Bandgap
- Pb0.8Sn0.2S: 1.22 eV
- Pb₂Nb₂Se₄O₁₅: 3.15 eV
- Na₈Pb₂(Ge₂S₆)₂: 2.43 eV
- Pb₁₄As₆S₂₃: 1.38 eV
- PbSnS₂: 1.05 eV
- La₃Rh₄Pb₁₃: 0 eV